C16H22Br6F2N2Sn is a semiconductor with a forbidden gap of 2.58 eV.

CeRhSn2 is metallic, so its forbidden gap is 0 eV.